Table 9. Band gap of some solids
Material	$E_g$ (eV)
CuLa3GeSe7	2.0
InCuSeS	1.2
In4Se3	0.65
Ba3SiSe5	2.58
Dy4O4Se3	1.32
Pb2V2Se2O11	2.39